The valence and conduction bands of Bi0.6Dy0.4VO4 are separated by about 2.62 eV. Another example is Cu3DyS3, with a band gap of 1.6 eV. How wide is the band gap in Dy3GaS6? It's about 2.8 eV. The valence and conduction bands of CuAlS2 are separated by around 3.5 eV.